Measurements on Ti0.9Fe1.1O3 (R-3) yield a unit cell of a = 5.083 Å, c = 14.033 Å.
Measurements on LaRu2As2 (I4/mmm, polycrystal) yield a unit cell of a = 4.183 Å, c = 10.59 Å.
Measurements on Ca(BeAs)2 (P-3m1, powder) yield a unit cell of c = 6.814 Å.
Measurements on KFeAs2O7 (P-1) yield a unit cell of a = 7.662 Å, b = 8.402 Å, c = 10.1 Å.
Measurements on LiNbO3 (R3c, ferroelectric R3c, hexagonal setting) yield a unit cell of a = 5.143 Å, c = 13.844 Å.
By experiment, one obtains for Si3Ru2 (Pbcn) a unit cell of a = 10.991 Å, b = 8.905 Å, c = 5.495 Å, 13.45 Å³ per atom.
Measurements on Na0.3K0.7Ag2PS4 (I-42m, 293 K) yield a unit cell of a = 6.599 Å, c = 8.15 Å.
By experiment, one obtains for CsK2AuO2 (Pnma) a unit cell of a = 12.565 Å, b = 7.273 Å, c = 6.279 Å, 23.91 Å³ per atom.
Measurements on Rb2Th7Se15 (P21/c, 100 K) yield a unit cell of 27.16 Å³ per atom.
By experiment, one obtains for La2W2O9 (P-1, powder) a unit cell of a = 7.249 Å, b = 7.288 Å, c = 7.043 Å.
By experiment, one obtains for MnGaPd2 (Fm-3m, powder, 130 K) a unit cell of a = 6.164 Å.
Measurements on Cd3H2CSeO8 (Pnma) yield a unit cell of a = 6.582 Å, b = 10.448 Å, c = 10.4 Å, 11.92 Å³ per atom.
By experiment, one obtains for Rb2SnCu3F12 (R-3) a unit cell of a = 13.917 Å, c = 20.356 Å.
Measurements on Al9Rh2 (P21/c) yield a unit cell of b = 6.427 Å.
Measurements on NbCl4 (C2/m) yield a unit cell of 24.57 Å³ per atom.
By experiment, one obtains for Ce2CrN3 (Immm) a unit cell of b = 3.79 Å.
By experiment, one obtains for BaHgS2 (Pmc21, 296 K) a unit cell of a = 4.217 Å, b = 14.409 Å, c = 7.335 Å, 27.86 Å³ per atom.
Measurements on Na3FeH17C5N6O7 (P-1) yield a unit cell of 10.20 Å³ per atom.
By experiment, one obtains for Ge0.6Sn0.4Sb2Te4 (R-3m, 21R layered trigonal, hexagonal setting) a unit cell of a = 4.264 Å, c = 41.346 Å.
By experiment, one obtains for CsZnCuF6 (Fd-3m) a unit cell of a = 10.24 Å.
Measurements on CsGd2Ag3Se5 (Cmcm, 153 K) yield a unit cell of a = 4.294 Å, c = 17.501 Å.
Measurements on BaZnBO3F (P-6) yield a unit cell of c = 4.28 Å.
Measurements on Ba2YCu3O7 (Pmmm) yield a unit cell of a = 3.816 Å, b = 3.882 Å, c = 11.655 Å, 13.28 Å³ per atom.
By experiment, one obtains for C6H11AuCl3F2P (C2/m, 178 K) a unit cell of 12.70 Å³ per atom.
By experiment, one obtains for Sc2Sb (P4/nmm, 293 K) a unit cell of a = 4.211 Å, c = 7.814 Å, 23.09 Å³ per atom.
By experiment, one obtains for ZnO (P63mc, nanostructure) a unit cell of a = 3.255 Å, c = 5.238 Å.
Measurements on Cu2MnSnSe4 (I-42m) yield a unit cell of c = 11.368 Å.
Measurements on CuCrO2 (R-3m, powder, delafossite 3R, hexagonal setting, 300 K) yield a unit cell of a = 2.977 Å, c = 17.111 Å.
Measurements on FeH14SO11 (P21/c, 120 K) yield a unit cell of 8.92 Å³ per atom.
By experiment, one obtains for Ni3B7IO13 (F-43c) a unit cell of a = 12.016 Å, 9.04 Å³ per atom.
By experiment, one obtains for GdCo4Al (P6/mmm, 295 K) a unit cell of a = 5.013 Å, c = 4.017 Å.
Measurements on Cs2HfCl6 (Fm-3m, powder, 300 K) yield a unit cell of a = 10.421 Å.